Measured properties

formula & method & value [K] \\
\hline
Sb (R-3m, powder): Chemical order-disorder temperature (approximate) of Sb with half of its atoms replaced by As: on heating, the partial GeTe-type Sb/As order (R3m, about 80/20 site occupancy) gives way to the random A7 solid solution (R-3m) & experiment & 550 \\
Au (Fm-3m): Curie-Weiss constant A (±10 K) of the susceptibility of dilute V impurities in fcc Au, 0.3 to 2.0 at.% V, defined by chi = mu^2/3k(T+A); positive A means a negative Weiss temperature, with the V moment quenched on cooling and no magnetic order implied & experiment & 290 \\
TiAu (Pmma, polycrystal): Antiferromagnetic Néel temperature under 9.7 GPa of quasi-hydrostatic pressure (30.7 K at 2.2 GPa in the same sample) & experiment & 28.5 \\
Tl(FeSe)2 (I4/mmm): Curie temperature (partly ferromagnetic order, easy axis c) of TlCu1.73Fe0.27Se2, where Cu replaces 86.5% of the Fe & experiment & 55 \\
Eu(SiPd)2 (I4/mmm, film, 46 nm, (001) face): Temperature of a resistivity and Hall anomaly, tentatively ascribed to magnetic (possibly antiferromagnetic) ordering, in a 46 nm (001) EuPd2Si2 film clamped to MgO; nearly independent of thickness (18 K at 24 nm, 19 K at 64 nm). No magnetization was measured & experiment & 19 \\
FePt (P4/mmm, film, 50 nm): Ferromagnetic Curie temperature of Cu-free L1_0 Fe55Pt45, the reference (0 at.% Cu) of a series in which Cu replaces Fe & experiment & 695 \\
Re2NiO8 (P-3, powder): Curie temperature of Ni(ReO4)2, below which the Ni spins order ferromagnetically in three dimensions, parallel both within each layer and between layers (confirmed by powder neutron diffraction) & experiment & 12.5 \\
AlVFe2 (Fm-3m, polycrystal): Curie temperature (paramagnetic to ferromagnetic-like order on cooling) of Fe2VAl with half of its Fe atoms replaced by Mn, FeMnVAl & experiment & 213 \\